Laboratory data

## Ir (Fm-3m, powder, fcc, 300 K): B0', earlier experiment
Lab-measured results
value: 4.7 1

## FeRh (Pm-3m, film): Tetragonal ratio c/a of antiferromagnetic FeRh at room temperature under biaxial tension in the (001) plane to a = 3.005 A (out-of-plane c = 2.959 A)
Lab-measured results
value: 0.985 1

## NaF (Fm-3m, powder, 295 K): Volume exponent q = dln(gamma)/dln(V) of the thermal Grüneisen parameter of rock-salt NaF under compression, gamma = 1.547 (V/V0)^q (positive: gamma falls as pressure rises); uncertainty 0.18, from a Mie-Grüneisen-Debye fit to volumes measured up to 25 GPa and 989 K
Lab-measured results
value: 0.94 1

## Ba(FeAs)2 (I4/mmm, powder, 4 K): Fractional z coordinate of As in tetragonal BaFe2As2 under a pressure of about 6 GPa at 4 K (the value itself, not a change; it rises with pressure, from 0.3574 at about 3 GPa and 17 K)
Lab-measured results
value: 0.3609 1

## AgBr (Fm-3m): Pressure derivative of the isothermal bulk modulus of rock-salt AgBr, dB/dP at zero pressure (positive: stiffens under hydrostatic compression), from a second-order fit with B0 = 377.7 kbar
Lab-measured results
value: 7.49 1

## Ag (Fm-3m): Pressure derivative of the isothermal bulk modulus, dK/dP, of solid fcc Ag (positive: stiffens on compression), from a Tait equation of state fitted to compiled experimental data up to about 100 GPa
Lab-measured results
value: 5.8704 1

## SrNbO3 (Pm-3m, film): Axial ratio c/a (1 = cubic, above 1 = c longer than a) of a relaxed epitaxial SrNbO3 film with 60% of the Nb replaced by Ti; a slight tetragonal distortion, seen only at 50% and 60% Ti in a series whose other films were cubic
Lab-measured results
value: 1.0057 1

## Mo (Im-3m): Approximate size misfit (1/a)(da/dx) of Nb in Mo at the pure-Mo end, with a the cubic lattice constant and x the atomic fraction of Nb (positive means Nb expands the lattice); from a quadratic fit to lattice constants measured at 0, 25, 50, 75 and 100 at.% Nb
Lab-measured results
value: 0.04 1

## Zn(CN)2 (Pn-3m, powder, cubic, head-to-tail disordered cyanide, 300 K): B0' at zero pressure, third-order Birch-Murnaghan
Lab-measured results
value: -4 1

## LaBi (Fm-3m, powder, rock salt (B1)): B' from Birch-Murnaghan fit, reference pressure 0
Lab-measured results
value: 5 1

## Sb (R-3m, powder): Pressure derivative K0' of the bulk modulus of the high-pressure body-centred cubic (Im-3m) phase of antimony, at zero pressure, from a Vinet fit to room-temperature compression data up to 253 GPa (K0 = 36.5 GPa); positive means stiffening under pressure
Lab-measured results
value: 6.28 1

## GaN (P63mc, film, along c, 4.2 K): Approximate g factor of the paramagnetic hole spin on the neutral Mg acceptor in GaN, magnetic field parallel to c, at 2-5e19 Mg per cm3 (free electron: 2.0023)
Lab-measured results
value: 2.1 1

## B2Mo (R-3m, powder, 295 K): Pressure derivative of the bulk modulus, K0' = dK/dP, of rhombohedral MoB2 (positive: stiffens under compression), from cell volumes up to 24.1 GPa at room temperature (fitted with K0 = 314 GPa)
Lab-measured results
value: 6.4 1

## ScVO4 (I41/amd, powder, zircon, 300 K): B0'
Lab-measured results
value: 5.9 1

## Rb (Im-3m, 295 K): Volume at which bcc Rb transforms to fcc (70 kbar, room temperature), as a fraction of the zero-pressure room-temperature bcc volume, V/V0
Lab-measured results
value: 0.478 1

## Si (Fd-3m): Mode Grüneisen parameter γ = -dlnω/dlnV of the zone-boundary transverse acoustic phonon TA(X) of Si under hydrostatic pressure; negative means the mode softens under compression
Lab-measured results
value: -1.4 1